LuB2Ru3 is a metal (Eg = 0 eV).

Lutetium oxide has a 5.5 eV band gap.